{"formula": "CsSnCl3 (P21/c, at 293 K, by solid-state NMR, on a powder, for Sn)", "source": "experimental", "NMR shielding span [ppm]": 870}
{"formula": "PbO (P4/nmm, by solid-state NMR, for Pb)", "source": "experimental", "NMR shielding span [ppm]": 3114}
{"formula": "CaH2 (Pnma, by solid-state NMR, on a powder, for Ca)", "source": "experimental", "NMR shielding span [ppm]": 29}
{"formula": "HgCl2 (Pnma, by static and magic-angle-spinning NMR, on a polycrystal, for Hg)", "source": "experimental", "NMR shielding span [ppm]": 3636}